With a gap of 1.7 eV, AgBi(PS3)2 is a semiconductor. Another example is Sr3BiN, with a gap of 0.89 eV.